The forbidden gap in gallium arsenide (GaAs) amounts to about 1.42 eV. What is the forbidden gap of GaAs0.5Sb0.5? It is around 0.81 eV. Consider cadmium gallate, which has a forbidden gap of around 3.5 eV. Another example is Ga0.75In0.25Sb, with a forbidden gap of about 0.5 eV. For Ga0.8In1.2Se3, the forbidden gap is around 2.19 eV. Consider Sr2GaO3CuS, which has a forbidden gap of around 2.43 eV. The valence and conduction bands of silver gallium disulfide are separated by 2.7 eV. How wide is the forbidden gap in CuAl0.75Ga0.25O2? It's around 3.17 eV. For NdGa2, the forbidden gap is zero. Gallium(III) sulfide (Ga2S3) is a semiconductor whose forbidden gap is 2.84 eV.